K₃AgSn₃Se₈ exhibits a band gap of 1.8 eV.

Take the band gap of K₂Cd₃Te₄ to be 2.26 eV.

K₃Sm(AsS₄)₂ is a semiconductor. Its band gap is around 2.2 eV.

Another example is KH₂PO₄, with a band gap of about 7.0 eV.

K₄Ce₂Ta₁₀O₃₀ has a wider band gap (2.3 eV) than KHgSb (0.2 eV).